Band gap
- Li2CdGeSe4: 2.5 eV
- LiLu(MoO4)2: 3.58 eV
- Lu0.5Tm0.5VO4: 3.66 eV
- lutetium(III) iodide (LuI3): 4.2 eV
- LuNiAl: 0 eV
- LuAl3: 0 eV